The band gap in LaBiFe2O6 amounts to 2.17 eV. Na3C3N3O3 is an insulator. Its band gap is 5.06 eV. What is the band gap of Bi2O2NCN? It is 1.8 eV. Al0.2Ga1.8O3 is a wide-gap material. Its band gap is around 4.79 eV. CsLi0.2W1.8O6's band gap is 3.5 eV. Consider CsMg0.25W1.75O6, which has a band gap of about 3.5 eV. Rb1.56Ni0.78Ti7.22O16 is known to have a band gap of 2.45 eV. CuAlGaO4 has a band gap of 1.87 eV. Gadolinium stannate (Gd2Sn2O7) is characterized by a band gap of 4.9 eV. The valence and conduction bands of Zn4B6O12Se are separated by approximately 4.42 eV.